Tl₂HgGeSe₄ has a band gap of approximately 1.28 eV.

The band gap in GeSe amounts to about 1.16 eV.

Zr₅Ge₃ has no band gap: it is a metal.

Another example is K₂Hg₃Ge₂S₈, with a band gap of 2.7 eV.

Ge0.946Sn0.054 has a band gap of 0.61 eV.

The accepted value for the band gap of In₂Ge₂O₇ is approximately 4.43 eV.

Going from KGaGeSe₄ to ZnGeN₂, the band gap rises from 2.32 eV to 3.3 eV.

Gd₂Cl₃ and GdFe₂BiO₆ have band gaps of 0.85 and 1.8 eV, respectively.